Values from experiment

By experiment, one obtains for ScN (Fm-3m, film, rocksalt, optical absorption) a smallest direct gap of 2.1 eV.
By experiment, one obtains for Ge0.03Sn0.97S (Pnma, nanostructure, diffuse reflectance) a smallest direct gap of 1.25 eV.
Measurements on Ge0.88Sn0.12S (Pnma, nanostructure, diffuse reflectance) yield a smallest direct gap of 1.5 eV.
By experiment, one obtains for Sn0.891In0.109S (Pnma, film, optical absorption) a smallest direct gap of 1.15 eV.
By experiment, one obtains for Al0.194Ga1.806O3 (C2/m, film, generalized ellipsometry) a smallest direct gap of 5.22 eV.